Band gap
- SrC6: 0 eV
- Sr3Ti2O5F4: 3.51 eV